Band gap
- Li0.5Zn0.5Ge1.5Ga0.5N3: 3.27 eV
- Ga1.4In0.6O3: 3.98 eV
- GaMo3: 0 eV
- CaGaSi: 0 eV
- CuGaSnSe4: 1.42 eV
- Ga0.85In0.15Se: 1.89 eV